ZrSSe is known to have an energy gap of approximately 1.46 eV.

With an energy gap of 0.66 eV, Fe2SiSe4 is a semiconductor.

For AgAlP2Se6, the energy gap is about 2.42 eV.

PdSSe ($E_g$ = 0.65 eV) is a semiconductor.